## NaFe3H6S2O14 (R-3m, the upper of two transitions)
Measured results
Néel temperature: 62 K

## SbCrS3 (Pnma, roughly, by magnetic susceptibility, on a powder)
Measured results
Néel temperature: 90 K